| Crystal | Eg (eV) |
|---|---|
| CuBi(PSe3)2 | 1.2 |
| CuIr2S4 | 0.15 |
| copper cobalt sulfide | 0 |
| Cu2SiS3 | 2.56 |